In the laboratory, Ca0.48Sr0.52Co1.92As2 (I4/mmm) shows a unit cell of a = 3.959 Å, c = 11.202 Å.
In the laboratory, NaNpCO5 (Pmn21) shows a unit cell of a = 4.856 Å, b = 4.368 Å, c = 10.68 Å, 14.16 Å³ per atom.
According to lab measurements, ScPdGe (P-62m, powder) has a unit cell of a = 6.708 Å.
According to lab measurements, Pr7Al7Co6 (P4/mbm) has a unit cell of a = 13.784 Å, c = 4.229 Å, 20.09 Å³ per atom.
According to lab measurements, K3Th2Cu3S7 (Pbcn, 273 K) has a unit cell of a = 4.051 Å, b = 14.023 Å, c = 24.633 Å, 23.32 Å³ per atom.
In the laboratory, CaBrF (P4/nmm) shows a unit cell of a = 3.883 Å, c = 8.05 Å.
In the laboratory, CaCl2 (Pbcn) shows a unit cell of a = 6.268 Å, b = 7.619 Å, c = 6.923 Å.
In the laboratory, CaH2C2O5 (P21/c, 293 K) shows a unit cell of 10.98 Å³ per atom.
According to lab measurements, MnPt (P4/mmm) has a unit cell of a = 2.83 Å, c = 3.66 Å, 14.66 Å³ per atom.
In the laboratory, RbNdSe2 (R-3m, 153 K) shows a unit cell of a = 4.323 Å, c = 23.67 Å, 31.93 Å³ per atom.
In the laboratory, LaCo1.98As2 (I4/mmm, 295 K) shows a unit cell of a = 4.044 Å, c = 10.52 Å.
According to lab measurements, Cs2U2S3O16 (P-421m, 150 K) has a unit cell of a = 9.617 Å, c = 8.105 Å, 16.30 Å³ per atom.
According to lab measurements, Ca4IrO6 (R-3c, 293 K) has a unit cell of a = 9.303 Å, c = 11.086 Å, 12.59 Å³ per atom.
In the laboratory, Dy3GaO6 (Cmc21) shows a unit cell of a = 8.887 Å, b = 11.151 Å, c = 5.422 Å, 13.43 Å³ per atom.
In the laboratory, La4Ni3O8 (I4/mmm, powder, 15 K) shows a unit cell of a = 3.963 Å, c = 26.037 Å.
According to lab measurements, DyTiGe (P4/nmm, powder) has a unit cell of a = 4.028 Å, c = 7.602 Å.
According to lab measurements, Ag2MoO4 (Fd-3m, 298 K) has a unit cell of a = 9.318 Å, 14.45 Å³ per atom.
According to lab measurements, CaMnO3 (Pnma, powder, orthorhombic perovskite, Pnma setting) has a unit cell of a = 5.282 Å, b = 7.457 Å, c = 5.267 Å.
In the laboratory, Gd2FeAl4Ge2 (I4/mmm, polycrystal) shows a unit cell of a = 4.152 Å.
According to lab measurements, Fe3B7IO13 (Pca21) has a unit cell of a = 8.654 Å, b = 8.648 Å, c = 12.234 Å, 9.54 Å³ per atom.
According to lab measurements, Nb3Rh (Pm-3n) has a unit cell of a = 5.132 Å.
In the laboratory, CS2NF5 (P-1) shows a unit cell of 15.72 Å³ per atom.
In the laboratory, Nd2C(NO)2 (P-3m1, powder) shows a unit cell of a = 3.884 Å, c = 8.311 Å.
In the laboratory, CaCr2O4 (Pnma) shows a unit cell of a = 9.094 Å, b = 2.96 Å, c = 10.639 Å, 10.23 Å³ per atom.
In the laboratory, ZnAs2 (P21/c) shows a unit cell of 23.29 Å³ per atom.
According to lab measurements, NdCuSn (P63mc) has a unit cell of a = 4.571 Å.
In the laboratory, YCl3 (C2/m) shows a unit cell of a = 6.92 Å, b = 11.94 Å, c = 6.44 Å.
In the laboratory, Sn2Ir (Fm-3m) shows a unit cell of a = 6.338 Å, 21.22 Å³ per atom.
According to lab measurements, CH3NOSi (Pnma, 138 K) has a unit cell of a = 7.96 Å, b = 6.52 Å, c = 7.1 Å.
According to lab measurements, CaSiO3 (C2/c) has a unit cell of a = 11.832 Å, b = 6.862 Å, c = 10.53 Å.
According to lab measurements, Ti6O11 (C2/m) has a unit cell of 11.48 Å³ per atom.
In the laboratory, NdZnPO (R-3m) shows a unit cell of a = 3.977 Å, c = 30.975 Å.